| Crystal | E_g (eV) |
|---|---|
| ScNb(PbO₃)₂ | 3.2 |
| PbBi₄Te₇ | 0.2 |
| SrPbO₃ | 1.76 |
| PbSe0.5Te0.5 | 0.3 |